With a band gap of 2.97 eV, Sr2V2O7 is a semiconductor.

Sr2TiO4 possesses a band gap of 3.52 eV.

What is the band gap of SrY2S4? It is around 3.1 eV.

Sr2ZnGe2OS6 possesses a band gap of 3.3 eV.